BeS
Bandgap: 5.5 eV

NdSF
Bandgap: 2.6 eV

CdAg2(PS3)2
Bandgap: 2.49 eV

K6Sb12O18(SbS3)2
Bandgap: 2.25 eV